Measured properties

compound, source, unit cell
"NbOI2 (C2, 296 K)", measured, "a = 15.11 Å, b = 3.94 Å, c = 7.53 Å"